Values from experiment

Experiment gives CeAlGe (I41md, along c, 1.8 K) a saturation moment per atom of 0.4 μB. Experiment gives DyCoAl (P63/mmc, 4.2 K) a saturation moment per atom of 2.3 μB. Experiments find that GaV4Se8 (R3m, rhombohedral lacunar spinel) has a saturation moment per atom of 0.065 μB. Experiment gives Ho(HO)3 (P63/m, along c) a saturation moment per atom of 1.1 μB.